The conduction band of Ba2BiInSe5 lies approximately 1.4 eV above its valence band. Ba0.35Sr0.65Si2 is known to have a band gap of 1.15 eV. BBN (BaBi2Nb2O9) is characterized by a band gap of 3.3 eV. Ba3SiO has a band gap of 0.62 eV.